Cs2Nb4O11
Band gap: 3.7 eV

CsTaGeS5
Band gap: 1.99 eV

CsHgGdSe3
Band gap: 2.54 eV

Cs2AgBr2I
Band gap: 3.53 eV